Experimental results

| formula | unit cell, experimental |
|---|---|
| KCuSe (P63/mmc) | a = 4.18 Å, c = 9.54 Å, 24.1 Å³ per atom |
| Eu2H16S3O20 (C2/c, 293 K) | 10.0 Å³ per atom |
| Fe2TeO6 (P42/mnm) | a = 4.6 Å, c = 9.09 Å, 10.7 Å³ per atom |
| LiTeH12N4 (P-1, 123 K) | 10.3 Å³ per atom |
| UW2C2 (P4/m) | a = 8.33 Å, c = 3.13 Å, 10.9 Å³ per atom |
| C10H11O3 (C2, 293 K) | 8.9 Å³ per atom |
| Nb6C5 (C2/m) | a = 5.45 Å, b = 9.44 Å, c = 5.45 Å |
| HoIr2 (Fd-3m) | a = 7.5 Å, 17.6 Å³ per atom |
| Cs2SnBr3.65Cl2.35 (Fm-3m) | a = 10.7 Å |
| YAl3B4O12 (R32) | a = 9.29 Å, c = 7.24 Å, 9.0 Å³ per atom |
| ThCr2B6 (Immm) | a = 3.16 Å, b = 6.59 Å, c = 8.36 Å |
| AlIr (Pm-3m, powder) | a = 2.98 Å |
| NdPaO4 (Fm-3m) | a = 5.46 Å |
| CsMoP2HO9 (P21/c) | a = 6.26 Å, b = 14.23 Å, c = 9.67 Å |
| Zn0.95Mg0.05O (P63mc, wurtzite, 300 K) | a = 3.25 Å, c = 5.21 Å |
| ScNi2 (Fd-3m) | a = 6.91 Å, 13.7 Å³ per atom |